| Crystal | Band gap (eV) |
|---|---|
| Rb2PdC2 | 2.77 |
| NbRe | 0 |